| Compound | Bandgap (eV) |
|---|---|
| Sr₂Mg(BO₃)₂ | 7.21 |
| Ca2.5Sr0.5Ti2O7 | 3.9 |
| SrGeO₃ (Pm-3m) | 2.7 |
| Sr1.31Pb0.69GeSe4 | 1.65 |